Experimental results

K(NiSe)2 (I4/mmm): Curie-Weiss effective (paramagnetic, not ordered) moment per Ni in a KNi2Se2 crystal with both 5% K vacancies and 7% Ni vacancies (K0.95Ni1.86Se2), field of 1 kOe along c; vacancy-free KNi2Se2 is a Pauli paramagnet by measurement -> value 0.615 muB per Ni